NaCl (Fm-3m, for a sodium vacancy, from 703 to 763 K, from the ionic conductivity, on a single crystal, for Na) by measurement -> migration barrier 0.73 eV
Li7P3S11 (P-1, as the activation energy of lithium transport, for Li) by measurement -> migration barrier 0.17 eV
Na3PS4 (P-421c, an activation energy of conduction, which may include making defects, for Na) by measurement -> migration barrier 0.42 eV
Ni (Fm-3m, for migration of a single vacancy, by positron annihilation and tracer self-diffusion, for Ni) by measurement -> migration barrier 1.1 eV
LiAlCl4 (P21/c, of conduction, which may include making the defects, from 233 to 333 K, by impedance spectroscopy, on a cold-pressed powder, for Li) by measurement -> migration barrier 0.473 eV
Li2BH6N (R-3, of conduction, which may include making the defects, on a ball-milled sample, for Li) by measurement -> migration barrier 0.66 eV